Some typical values of the gap are 1.6 eV for Ga2.5As1.5Se1.5, 1.9 eV for YZnAsO, 2.1 eV for GaAs0.4P0.6 and 1.82 eV for boron arsenide.